Measurements on CoNi (Fm-3m) yield a unit cell of a = 3.53 Å.